Nb3Ag
Gap: 0 eV

TaAgSe2O7
Gap: 3.55 eV

Ag2GeO3
Gap: 1.8 eV

AgBi
Gap: 0 eV